Experimental results

compound, source, hardness [GPa]
"ZrSi2 (Cmcm, a Vickers hardness, by indentation, on a hot-pressed polycrystal)", experimental, 10.9
"ZrN (Fm-3m, a Vickers hardness, under 19.6 N, by indentation, on a dense polycrystal)", experimental, 14.7
"Ag8GeS6 (Pna21, an intrinsic hardness, corrected for the effect of load, by microindentation, on a single crystal)", experimental, 1.08
"SrRuO3 (Pnma, a Vickers hardness, under 9.8 N, at room temperature, by indentation, on a sintered polycrystal)", experimental, 10.3